MnPt is metallic, so its band gap is 0 eV. Lu₂NiMnO₆ exhibits a band gap of about 1.56 eV.